In the laboratory, SmNbO4 (C2/c, polycrystal, 95.6% dense) shows a static permittivity of 17.

In the laboratory, ZnWO4 (P2/c) shows a static permittivity of 15.

According to lab measurements, Ca4YB3O10 (Cm, along b) has a static permittivity of 11.

In the laboratory, AlN (P63mc, in the basal plane) shows a static permittivity of 7.8.

In the laboratory, Ca4GdB3O10 (Cm, along a) shows a static permittivity of 10.

In the laboratory, Li2MgTiO4 (Fm-3m) shows a static permittivity of 17.

According to lab measurements, CaCO3 (Pnma, powder) has a static permittivity of 8.2.

According to lab measurements, Y2SiO5 (C2/c, greatest principal value) has a static permittivity of 11.

In the laboratory, Ba5NbTa3O15 (P-3m1, polycrystal, 86.7% dense) shows a static permittivity of 26.

According to lab measurements, InCuSe2 (I-42d) has a static permittivity of 11.

In the laboratory, Ba2PrNbO6 (C2/m) shows a static permittivity of 44.

According to lab measurements, Nb2Cu3O8 (P-1, polycrystal, 95% dense) has a static permittivity of 15.